SbSn is a metal, with no bandgap. Palladium antimonide is a metallic conductor, and has no bandgap. Mg3Sb1.1Bi0.9 is known to have a bandgap of 0.24 eV. The bandgap of Cs3Sb0.96Bi1.04Cl9 is about 2.83 eV. Ce3Pt3Sb4 is a narrow-gap material. Its bandgap is 0.08 eV. Iron(II) sulfide (FeS) is a narrow-gap material whose bandgap is about 0.1 eV.